composition & method & value [A] \\
\hline
LaAlO3 (Pm-3m): Lattice constant a of cubic LaAlO3 compressed to a hydrostatic pressure of 19.32 GPa & experiment & 3.6913 \\
AsI3 (R-3, powder): Lattice constant a (hexagonal axes) of rhombohedral AsI3 compressed by a nominally hydrostatic pressure of 101.6 kbar, down from 7.208 A at ambient pressure & experiment & 6.53 \\
Si (Fd-3m, film): Sb-Si nearest-neighbour bond length around substitutional Sb in Si, at about 2 to 4 at.% Sb (longer than the host Si-Si bond of 2.35 A) & experiment & 2.54 \\
Ba2MnWO6 (Fm-3m, powder, 295 K): Mean Ba–(O/N) distance, averaged over the disordered anion site, with N replacing 1.58 of the 6 O atoms per formula unit; longer than the Ba–O distance of 2.903 Å in undoped Ba2MnWO6 & experiment & 2.917 \\
CdI2 (R3m, 4-layer polytype): Lattice constant c of CdI2 in the P63mc (4H) stacking, spanning two I-Cd-I layers; the value for that phase itself, not a difference from R3m & experiment & 13.67 \\
CoSi (P213): Nearest-neighbour Co-Si bond length at room temperature with 10% of the Si in CoSi replaced by Ge; absolute length, +/-0.01 A, against 2.33 A in pure CoSi & experiment & 2.34 \\
Mn3PdN (Pm-3m, powder, 295 K): Cubic lattice constant in the antiferromagnetic state at 295 K, just below the Néel temperature of 316 K & experiment & 3.993 \\
NiS2 (Pa-3, powder): Co-S nearest-neighbour bond length in pyrite NiS2 with half of the Ni replaced by Co (Ni0.5Co0.5S2), by Co K-edge EXAFS; the Ni-S bond of undoped NiS2 is 2.39 A in the same work & experiment & 2.3 \\
TiZnO3 (R-3, powder): Longer of the two (Zn,Mg)-O bond lengths, averaged over Zn and Mg on the shared site, in ilmenite ZnTiO3 with 30% of the Zn replaced by Mg (absolute length; it shortens as Mg is added, from 2.258 A at 20% Mg) & experiment & 2.242 \\
Ga2Se3 (Cc, film): Cr-Se nearest-neighbour bond length (+/- 0.07 A) in Cr-doped Ga2Se3 with about 8% of the cations Cr. Cr has six Se neighbours (an octahedral site, not the tetrahedral Ga site), and the bond is longer than the 2.42 +/- 0.06 A measured for Ga-Se & experiment & 2.56 \\
LaAlO3 (Pm-3m): Lattice constant a of cubic LaAlO3 compressed to a hydrostatic pressure of 24.81 GPa & experiment & 3.6686 \\
RbAlF4 (P4/mbm, powder): Lattice constant a of the untilted P4/mmm phase of RbAlF4, stable above 553 K (one formula unit per cell; corresponds to a/sqrt(2) of P4/mbm) & experiment & 3.6586 \\